strontium aluminate (SrAl2O4)
Band-gap energy: 6.5 eV

trititanium aluminide
Band-gap energy: 0 eV

BaAlBO3F2
Band-gap energy: 7.52 eV

Ta4AlC3
Band-gap energy: 0 eV

CaAlSi
Band-gap energy: 0 eV

CuAlGeSe4
Band-gap energy: 2.25 eV